It takes about 2.7 eV to lift an electron across the band gap of Mg0.375Mn0.625GeN2.

Another example is Hf3N4, with a band gap of around 1.8 eV.

What is the band gap of Li3AlN2? It is 4.4 eV.

AgH3C4IN is a semiconductor. Its band gap is about 2.92 eV.